Table 4. Band gap of some solids
Material	$E_g$ (eV)
TaS3	0.14
LaS0.813Se0.187F	2.53
Y6Ge2.5S14	1.71
Na3PS4	4.05